| Compound | Band gap (eV) |
|---|---|
| YbFe2Al10 | 0 |
| CaFeSeO (Pnma) | 1.83 |
| TaFeSb | 0.53 |
| BaFe2Se3 | 0.25 |
| SmFeO3 | 2.06 |
| BaFe2Al9 | 0 |